Table 8. Bandgap of some solids
Material	E_g (eV)
Ba3Sc1.5In0.5O5Cu2S2	2.8
Cu2MnAl	0
CuSbSe2	1.1
CuTe2I	1.2
CuGa0.75In0.25Se2	1.46
Cu0.635Ga0.62Ge0.375S2	2.29
Ti0.96Cu0.04O2	3.06
RbHfCuS3	1.7
EuScCuS3	1.63
Sr2ZnCu2(SO)2	2.7